The band gap of Am is 0 eV, as it is metallic.

TiAl is a metal (Eg = 0 eV).

With a band gap of 2.16 eV, AlAs is a semiconductor.

Cr₂AlC is a metal (Eg = 0 eV).

UAl₃ has a band gap of 0 eV. It is a metal.

For Gd₃Al₅O₁₂, Eg = 5.87 eV.

Ta₂AlC is metallic, so its band gap is 0 eV.

Al0.4Ga0.6Sb is a semiconductor with a band gap of around 1.16 eV.

AlSb has a band gap of 1.6 eV.

AlP's band gap is approximately 2.45 eV.